Ir₂Ga₉ is a metal (Eg = 0 eV). The band gap of In0.14Ga0.86Sb is approximately 0.55 eV. The conduction band of Ga0.8In1.2Se3 lies about 2.19 eV above its valence band. The band gap is 3.94 eV in gallium iodate (Ga(IO₃)₃), against 1.79 eV in GaSe0.7Te0.3. With a band gap of 1.47 eV, GaCuO₂ (Pna21) is a semiconductor.